KBe2BO3F2 has a 8.43 eV energy gap. Titanium diberyllide has no energy gap: it is a metal. BeAu has an energy gap of 0 eV. It is a metal. For beryllium silicate, the energy gap is about 8.5 eV.